Y2InSbO7 exhibits a band gap of about 2.62 eV. BiZn2VO6 is known to have a band gap of 2.4 eV. The band gap of NiO is about 3.85 eV. Another example is LiBO2, with a band gap of about 7.56 eV.